Values from experiment

formula	bulk modulus (measured) [GPa]
MnS (Fm-3m, powder)	74
Cr2GeC (P63/mmc)	182
K0.997Na0.003AlSiO4 (P31c)	60
Cr2N (P-31m, powder)	275
Mg2SiO4 (Imma, polycrystal, 295 K)	170
Sc0.7Zr0.3F3.3 (Pm-3m, 298 K)	70
Fe3C (Pnma, powder, orthorhombic cementite, ferromagnetic, 300 K)	175
SiO2 (P42/mnm)	308
FeS2 (Pnnm, powder)	146
AlN (Fm-3m)	304
NaSi (C2/c, powder)	24
UO2 (Fm-3m)	209
Y2O3 (C2/m, powder)	155
LuB12 (Fm-3m)	225
Al2W (P6222, powder)	168
Li0.95Mg0.05 (Im-3m, 298 K)	14